formula	ordered moment (measured) [μB]
Fe3BO5 (Pnma, powder, low-temperature charge-ordered ludwigite, doubled c, for Fe, 10 K)	2.74
TbNi10Si2 (P4/nmm, powder, for Tb, 1.6 K)	8.97
SrMnBi2 (I4/mmm, at 10 K, by neutron diffraction, on a single crystal, for Mn)	3.75
Ba2CoCu2(SO)2 (I4/mmm, powder, for Co)	4.45
Co1.1Rh1.9O4 (Fd-3m, for Co, 4 K)	3.11
MnGeO3 (R-3, powder, for Mn, 4.2 K)	4.6
ErPdSn (Pnma, at 1.5 K, for Er)	9
Cr2ReO6 (P42/mnm, powder, for Re, 2 K)	0.26
URhGe (Pnma, roughly, along c, for U)	0.4
MnGeO3 (C2/c, powder, for Mn, 4 K)	4.29
Ba2YRuO6 (Fm-3m, powder, for Ru, 1.8 K)	2.05
Ca2MnReO6 (P21/c, powder, monoclinic double perovskite, for Re, 2 K)	0.22
NdMnGe (Pnma, powder, for Nd, 2 K)	3.3
La3OsO7 (Cmcm, powder, orthorhombic ordered defect-fluorite variant, for Os)	1.7
LaNi3Mn2 (P6/mmm, powder, for Ni, 30 K)	0.04
Mn2.9Fe0.1Sn2 (Pnma, for Mn, 2 K)	2.79
Co (Im-3m, film, for Co)	1.7
Mn3Ge (P63/mmc, roughly, at 100 K, by neutron diffraction, on a powder, for Mn)	2.5
ScCrO3 (Pnma, powder, for Cr, 1.5 K)	2.7
EuPd2 (Fd-3m, for Eu)	7
Sr2ScRuO6 (P21/c, powder, for Ru, 3 K)	1.97
CeNiSnH (Pna21, by neutron diffraction, for Ce)	1.37
K2V3O8 (P4bm, for V, 1.6 K)	0.72
YNi3 (R-3m, for Ni)	0.057